Values from experiment

When CoH4(ClO)2 (C2/m) is measured, the Néel temperature is 17.2 K.